LaBi2ClO4 ($E_g$ = 2.79 eV) is a semiconductor. CsPbBr0.9Cl2.1 possesses a forbidden gap of around 2.72 eV. The accepted value for the forbidden gap of Cs4Cd(BiCl6)2 is around 3.2 eV. For Cs2In2Cl6, the forbidden gap is 3.0 eV. The conduction band of Cs2NaFeCl6 lies 2.07 eV above its valence band. BiSbYO4Cl has a 2.35 eV forbidden gap.